Y3GaS6 is a semiconductor. Its band gap is 2.88 eV. How wide is the band gap in Cu0.68Ga0.64Ge0.35S2? It's around 2.3 eV. The band gap in Cu0.11Li0.89GaO2 amounts to around 3.0 eV. The band gap of In0.14Ga0.86Sb is approximately 0.55 eV. ZnGa2GeN4's band gap is 3.02 eV. The valence and conduction bands of gallium(III) fluoride are separated by approximately 9.8 eV.